| Material | Band gap (eV) |
|---|---|
| lead hafnate (PbHfO₃) | 3.4 |
| yttrium oxide | 5.6 |